Another example is SrTiN2, with a band gap of 1.63 eV.

Another example is SrCl2, with a band gap of approximately 7.5 eV.

What is the band gap of Sr3SbN? It is 1.15 eV.

SrNiSn3 has a band gap of 0 eV. It is a metal.